Measured properties

composition, source, thermal conductivity [W/(m K)]
"Ca2.985Mg0.003Mn0.009Fe1.968Al0.028Cr0.002Si3O12 (Ia-3d, 298 K)", lab-measured, 7.7
"Cu3SbS4 (I-42m, 300 K)", lab-measured, 2.7
"KTa0.67Nb0.33O3 (Pm-3m, 303.15 K)", lab-measured, 5.592
"ZnSe (F-43m, 295 K)", lab-measured, 17.31
"ZrTe5 (Cmcm, polycrystal, 295 K)", lab-measured, 2.2
"CrGeTe3 (R-3, in the basal plane, 300 K)", lab-measured, 5.34
"Pb0.1Sn0.9Te0.7Se0.3 (Fm-3m, subtracted, 295 K)", lab-measured, 0.92
"CuSbSe2 (Pnma, polycrystal, 295 K)", lab-measured, 2
"EuCuSb (P63/mmc, polycrystal, subtracted, 300 K)", lab-measured, 3
"CuGaTe2 (I-42d, subtracted, 300 K)", lab-measured, 6.7
"SnTe0.1Se0.9 (Pnma, subtracted, 295 K)", lab-measured, 0.74
"Ho3NbO7 (Fm-3m, 97.8% dense, 295 K)", lab-measured, 0.96